Reported measurements

composition, source, value [mol% MnTe]
"SnTe (Fm-3m, polycrystal): Approximate solubility limit of Mn on the Sn site of rock-salt SnTe, in mol% MnTe, for ingots annealed at 950 K; a MnTe second phase appears above it", lab-measured, 15